Table 4. Band gap of some solids
Material	Eg (eV)
Hg	0
Hg3AsSe4I	2.13